SrTi(PO₄)₂'s energy gap is around 3.6 eV.

Strontium tantalum oxynitride's energy gap is about 2.1 eV.

The valence and conduction bands of SrIr₄In₂Ge₄ are separated by approximately 0.25 eV.

Ba1.25Sr0.75ZnWO6's energy gap is about 3.34 eV.

How wide is the energy gap in Sr(SbO₃)₂? It's about 5.0 eV.

SrFe₄Sb₁₂ is a metal, with no energy gap.

The accepted value for the energy gap of strontium iron niobate (Sr₂FeNbO₆) is 2.06 eV.

Strontium niobium oxynitride is a semiconductor whose energy gap is 1.8 eV.

The conduction band of Sr₂TiO₃F₂ lies 3.36 eV above its valence band.

It takes 6.5 eV to lift an electron across the energy gap of strontium monoaluminate.